The bandgap in Na₂MoO₄ amounts to 4.57 eV.

NaH₄C₃N₃O₄ is an insulator. Its bandgap is around 5.06 eV.

Another example is NaYbO₂, with a bandgap of about 4.5 eV.

Eg(NaAsSe₂) = 1.87 eV.

NaGe₃P₃'s bandgap is 2.06 eV.

Consider NaB₃P₂S₁₀, which has a bandgap of approximately 3.42 eV.